Values from experiment

| composition | unit cell, measured |
|---|---|
| Gd1.8Y0.2O3 (Ia-3) | a = 10.772 Å |
| Zn0.927Mg0.073O (P63mc) | a = 3.249 Å, c = 5.199 Å |
| SrGa2Si2O8 (C2/c) | 13.97 Å³ per atom |
| NiC2O8N6H15Cl2 (P-1, 293 K) | 9.72 Å³ per atom |
| AgBH6C6N4F4 (Pc, 298 K) | 11.36 Å³ per atom |
| Cs1.5Rb0.5SnCu3F12 (R-3m, rhombohedral kagome, hexagonal setting, 300 K) | a = 7.121 Å, c = 20.36 Å |
| SmPtZn (Pnma, powder, orthorhombic TiNiSi-type) | a = 7.015 Å, b = 4.22 Å, c = 8.111 Å |
| CeSi2Ni2 (I4/mmm) | a = 4.035 Å, c = 9.58 Å, 15.60 Å³ per atom |
| SrBiO3 (P21/c) | a = 5.948 Å |
| CuBi0.99Pb0.01TeO (P4/nmm) | a = 4.037 Å, c = 9.524 Å |
| C3H5O3N9 (P21, 100 K) | 9.95 Å³ per atom |
| K2NbAgS4 (Fddd) | a = 5.913 Å, b = 13.201 Å, c = 22.645 Å, 27.62 Å³ per atom |
| Ca2.05Pb2.9Sr0.1As2.75P0.05O11.6Cl1.05 (P63/m) | a = 10.14 Å, c = 7.185 Å |
| H10AuC6Cl (P41, 100 K) | a = 8.394 Å, c = 11.228 Å, 10.99 Å³ per atom |
| C5H8O3NCl (P212121, 173 K) | a = 6.13 Å, b = 10.429 Å, c = 11.924 Å, 10.59 Å³ per atom |
| H4C6BrNO (P21, 100 K) | 11.84 Å³ per atom |